Laboratory data

HgS (P3121): Zero-pressure bulk modulus B0 = -V dP/dV of cinnabar HgS, from its cell volume under pressures up to 20 GPa, fitted together with a pressure derivative B0' of 11.1 by measurement -> value 19.4 GPa
Si (Fd-3m, diamond cubic, 300 K): third-order combination E3 = C144+2C166, earlier experiment (ref. 4) by measurement -> value -610 GPa
YVO4 (I41/amd, 295 K): Pressure at which zircon-type YVO4 (I41/amd) transforms to the scheelite type (I41/a) on compression at room temperature; the scheelite phase is retained on release, so this is not an equilibrium pressure by measurement -> value 7.5 GPa
SiC (F-43m, powder, 300 K): Pressure at which SiC changes from zinc blende (B3) to rocksalt (B1), rocksalt being stable above it; room-temperature value of the phase boundary mapped with laser heating (uncertainty 2 GPa) by measurement -> value 66 GPa